Experimental results

- GaCuSe2 (I-42d, film): Increase of the lattice constant c per unit In fraction x in CuGa1-xInxSe2, from a linear fit to films with x = 0.25 to 1 (positive means c grows as In replaces Ga): value (measured) 0.577 A per unit In fraction